Cu₄SnS₄ is a semiconductor with a band gap of around 0.92 eV.

The band gap in TiSnO₃ amounts to approximately 1.82 eV.